Li2In2SiSe6 (E_g = 2.54 eV) is a semiconductor. InSbMoO6's energy gap is 2.9 eV. For CeIrIn5, the energy gap is zero. Copper indium ditelluride possesses an energy gap of approximately 0.95 eV. Take the energy gap of lithium selenoindate (LiInSe2) to be about 2.86 eV. Zinc indium telluride has an energy gap of approximately 1.4 eV. In0.82Ga0.18As (E_g = 0.54 eV) is a semiconductor. The conduction band of Zn3In2S6 lies 2.81 eV above its valence band. Consider In4SnSe4, which has an energy gap of 1.6 eV. In2Se3 (R3m) has an energy gap of 1.35 eV.